Experimental results

## PbSe (Fm-3m): Solubility limit of Ge on the Pb site of rocksalt PbSe at 460-480 °C, in % of cation sites; the lattice parameter decreases with Ge content up to this limit
Experimental results
value: 9 % of cation sites